What is the band gap of Zn2TiO4? It is 3.44 eV.

ZnSe0.91Te0.09's band gap is 2.42 eV.

How wide is the band gap in ZnPS3? It's approximately 3.4 eV.

What is the band gap of Cu2ZnSiSe4? It is 2.2 eV.

The valence and conduction bands of LiZnPS4 are separated by 3.38 eV.

For Cu1.93Zn0.98Si1.03Se4, the band gap is about 2.22 eV.